Take the forbidden gap of BaIn2O4 to be about 2.8 eV.

The forbidden gap of BaSnO3 (3.1 eV) is narrower than that of BaSe (3.7 eV).

How wide is the forbidden gap in Ba2SrSc2Cu2S2O5? It's about 3.12 eV.